For RhTeCl, the band gap is approximately 0.7 eV. Zn3Ga2Te6 is known to have a band gap of 1.53 eV.